Bandgap
- PbVO3Cl: 2.25 eV
- Ag6PS5Cl: 2.01 eV
- VOCl: 2.0 eV
- CsPbBr2.7Cl0.3: 2.36 eV